The energy gap is 0 eV for RbFe2As2, 0.88 eV for Cu3AsSe4 (I-42m), 0.61 eV for InAs0.76P0.24 and 0 eV for LaRu4As12.